CuSeTe has a band gap of 0 eV. It is a metal. SnS1.7Se0.3 exhibits a band gap of 1.87 eV. For TmMo₆Se₈, the band gap is zero. The band gap is 2.49 eV in BaHgGeSe₄, against 1.72 eV in Sr₂Sb₂Se₃O₂. Gd₂SnSe₅ possesses a band gap of 1.7 eV. With a band gap of 2.23 eV, LaFS0.11Se0.89 is a semiconductor. For Ba2As1.25Bi0.75Se5, $E_g$ = 1.37 eV. Dy₄O₄Se₃ is a semiconductor with a band gap of 1.32 eV. The band gap in Zn0.12Mn0.88Ga2Se4 amounts to around 2.65 eV.